Scandium oxide is an insulator with a band gap of around 6.0 eV. B12Sc is a metallic conductor, and has no band gap. Rh4Sc5Si10 is a metal (Eg = 0 eV). Ba2SrSc2Cu2S2O5 is a wide-gap material with a band gap of about 3.12 eV. What is the band gap of RhSc? It has none, as it is a metal. Scandium orthovanadate (Eg = 3.49 eV) is a wide-gap material.